Table 8. Band gap of some solids
Material	Eg (eV)
CsCdGdSe3	2.6
GdSF	2.53